KLaGeS₄
Gap: 3.4 eV

lanthanum oxide iodide (LaOI)
Gap: 4.82 eV

LaOs₄As₁₂
Gap: 0 eV

lanthanum metal
Gap: 0 eV